Take the forbidden gap of Na3C3N3O3 to be 5.06 eV. Sodium antimonide (Na3Sb) has a 1.1 eV forbidden gap.